The accepted value for the band gap of ScTlS2 is approximately 1.51 eV.

Ce4Si3S12 exhibits a band gap of about 2.38 eV.